{"formula": "PrCrGe3 (P63/mmc, of the Cr moments, from specific heat and magnetisation, on a polycrystal, for Cr)", "source": "experimental", "Curie temperature [K]": 95}
{"formula": "EuRhIn (Pnma)", "source": "experimental", "Curie temperature [K]": 22}
{"formula": "Mn5SiB2 (I4/mcm, the lowest of four reported values, up to 470 K)", "source": "experimental", "Curie temperature [K]": 406}
{"formula": "GdNi3 (R-3m, by AC susceptibility, on a polycrystal)", "source": "experimental", "Curie temperature [K]": 115}